Band-gap energy
- Ca3N2: 1.55 eV
- Ca0.999Eu0.001MgSi2O6: 7.9 eV